Laboratory data

composition, source, Eu2+ absorption energy [eV]
SrAl4O7 (C2/c), lab-measured, 3.1
"CaS (Fm-3m, from compiled spectroscopic data)", lab-measured, 2.1